Forbidden gap
- RbPb₂Br₄I: 2.94 eV
- BiOBr0.125I0.875: 1.75 eV
- cesium hexaiodoplatinate(IV): 1.3 eV
- Cs₂PbI₂Cl₂: 3.04 eV